It takes 2.8 eV to lift an electron across the band gap of tungsten dioxydichloride (WO₂Cl₂). The conduction band of copper(I) tetrachloroaluminate (CuAlCl₄) lies 4.39 eV above its valence band. Gd₃WO₆Cl₃ exhibits a band gap of 3.65 eV. Ba₃FeS₄Cl's band gap is approximately 1.65 eV.